Consider Sr₄Ta₂O₉, which has a forbidden gap of 4.81 eV.

With a forbidden gap of around 3.71 eV, Sr₂NiTeO₆ is a wide-gap material.

The conduction band of SrSi₂O₂N₂ lies 5.88 eV above its valence band.

Consider SrScCuS₃, which has a forbidden gap of around 2.24 eV.

SrAlGe is a metal (Eg = 0 eV).

The forbidden gap of SrCd₂P₂ (1.29 eV) is narrower than that of SrCuO₂ (1.42 eV).

With a forbidden gap of around 2.57 eV, SrTmCuS₃ is a semiconductor.

The forbidden gap in SrZnSiSe₄ amounts to approximately 1.93 eV.

For Ba0.42Sr0.58Si2, the forbidden gap is around 1.17 eV.